Table 1. Band gap of some solids
Material	Eg (eV)
Ca2V2O7	2.67
Ca2Sb2O7	4.02
CaCuO2	1.5
Ca2P2O7	8.3